Values from experiment

- TaCo2 (Fd-3m, polycrystal, 1573 K): Approximate solubility limit of Re in cubic C15 TaCo2 at 1300 °C, in at.% of all atoms; more Re turns it into the hexagonal C36 Laves phase. The boundary was drawn between single-phase alloys with about 29 at.% Ta (C15 at 2.7 and C36 at 4.6 at.% Re); the site Re takes was not determined: value (measured) 3.6 at.% Re
- Ni (Fm-3m): Critical Re concentration above which ferromagnetism of fcc Ni disappears (approximate figure given jointly for Cr, Mo, Re and Si alloys): value (measured) 13 at.% Re